| Material | Forbidden gap (eV) |
|---|---|
| CdAg2(PS3)2 | 2.49 |
| Cd12Ge17B8O58 | 4.27 |
| Zn5CdSe6 | 2.43 |
| cadmium metastannate (CdSnO3) | 3.0 |
| K2Cd2Te3 | 1.93 |
| cadmium metatitanate | 2.8 |